{"formula": "CsFe2Se3 (Cmcm, 4 K)", "source": "measured", "unit cell": "a = 9.71 Å"}
{"formula": "Mo3Pd2N (P4132)", "source": "measured", "unit cell": "a = 6.82 Å, 13.2 Å³ per atom"}
{"formula": "C9H14Cl6N2O4 (P21, 293 K)", "source": "measured", "unit cell": "a = 6.34 Å, b = 19.79 Å, c = 6.95 Å"}
{"formula": "CaCl2 (Pnnm, powder, 298 K)", "source": "measured", "unit cell": "a = 6.26 Å, b = 6.43 Å, c = 4.17 Å"}
{"formula": "P2H16N4O7 (C2/c)", "source": "measured", "unit cell": "8.7 Å³ per atom"}
{"formula": "Mn2SiS4 (Pnma)", "source": "measured", "unit cell": "a = 12.69 Å, b = 7.43 Å, c = 5.94 Å, 20.0 Å³ per atom"}
{"formula": "TiH2 (Fm-3m)", "source": "measured", "unit cell": "a = 4.43 Å, 7.3 Å³ per atom"}
{"formula": "Hf0.43Zr0.57 (P63/mmc)", "source": "measured", "unit cell": "a = 3.21 Å, c = 5.13 Å"}
{"formula": "C8HBrF5N2 (P-1, 100 K)", "source": "measured", "unit cell": "12.5 Å³ per atom"}
{"formula": "UFeC2 (P4/nmm, tetragonal ScCoC2 type)", "source": "measured", "unit cell": "a = 3.52 Å, c = 7.42 Å"}
{"formula": "InAs0.4P0.6 (F-43m, in the basal plane)", "source": "measured", "unit cell": "a = 5.94 Å"}
{"formula": "Nb3Pt0.5Au0.5 (Pm-3n)", "source": "measured", "unit cell": "a = 5.18 Å"}
{"formula": "Ba2CoTeO6 (P-3m1, powder, 6L-trigonal perovskite, 300 K)", "source": "measured", "unit cell": "a = 5.8 Å, c = 14.27 Å"}
{"formula": "LiH2C2O3 (P21/c, 120 K)", "source": "measured", "unit cell": "8.9 Å³ per atom"}
{"formula": "FeH10N2OF5 (Pbcn)", "source": "measured", "unit cell": "a = 10.49 Å, b = 8.09 Å, c = 8 Å, 8.9 Å³ per atom"}
{"formula": "ZrH2 (I4/mmm)", "source": "measured", "unit cell": "a = 3.53 Å, c = 4.46 Å, 9.2 Å³ per atom"}
{"formula": "PbS (Fm-3m, film)", "source": "measured", "unit cell": "a = 5.92 Å"}
{"formula": "TaO2F (Pm-3m)", "source": "measured", "unit cell": "a = 3.9 Å"}
{"formula": "Ni0.452Au0.548 (Fm-3m, nanostructure)", "source": "measured", "unit cell": "a = 3.88 Å"}
{"formula": "CrAuTe4 (P2/m, powder, monoclinic P2/m, 300 K)", "source": "measured", "unit cell": "a = 5.49 Å, b = 4.02 Å, c = 7.37 Å"}
{"formula": "Ba3B10Br2O17 (C2/c, 293 K)", "source": "measured", "unit cell": "13.3 Å³ per atom"}
{"formula": "C22H18NPCuI (P-1, 293 K)", "source": "measured", "unit cell": "a = 8.36 Å, b = 9.83 Å, c = 14.2 Å"}
{"formula": "MgH2Se2O8 (P21/c)", "source": "measured", "unit cell": "12.2 Å³ per atom"}
{"formula": "Mn5V2Pb3O16 (P-3m1)", "source": "measured", "unit cell": "a = 5.75 Å, c = 11.47 Å, 12.7 Å³ per atom"}
{"formula": "ZnFe4NiO8 (Fd-3m)", "source": "measured", "unit cell": "a = 8.4 Å"}
{"formula": "Ba0.8Sr0.2Ti0.5Zr0.5O3 (Pm-3m)", "source": "measured", "unit cell": "a = 4.08 Å"}
{"formula": "CsPbBr2.4Cl0.6 (Pnma)", "source": "measured", "unit cell": "a = 8.18 Å, b = 11.68 Å, c = 8.16 Å"}
{"formula": "La5V3Se6O7 (Pmmn)", "source": "measured", "unit cell": "a = 18.17 Å, b = 3.91 Å, c = 10.47 Å"}
{"formula": "CrPO4 (Cmcm)", "source": "measured", "unit cell": "a = 5.17 Å, b = 7.75 Å, c = 6.13 Å"}
{"formula": "MnH4C6Br2N2 (P21, 298 K)", "source": "measured", "unit cell": "15.3 Å³ per atom"}
{"formula": "Al1.99Fe0.01SiO5 (Pnma)", "source": "measured", "unit cell": "c = 7.48 Å"}
{"formula": "Sb2O3 (Pccn, powder, beta, orthorhombic valentinite, 300 K)", "source": "measured", "unit cell": "a = 4.91 Å, b = 12.47 Å, c = 5.42 Å"}